Na₂SnO₃'s band gap is 4.2 eV. With a band gap of about 1.1 eV, Na₃Sb is a semiconductor. It takes around 0.47 eV to lift an electron across the band gap of NaSbTe₂. Cs2NaY0.997Ce0.003Br6 possesses a band gap of 6.16 eV. Na₂Te₃Mo₃O₁₆ possesses a band gap of approximately 2.95 eV. NaIn0.9Fe0.1O2 is characterized by a band gap of 2.8 eV.